$E_g$(Hg0.85Mn0.15Se) = 0.41 eV.

Cs2HgSn3Se8 exhibits a band gap of 1.96 eV.